Reported measurements

| formula | unit cell, experimental |
|---|---|
| In1.72As0.26S3 (P-3m1) | a = 3.806 Å, c = 9.044 Å |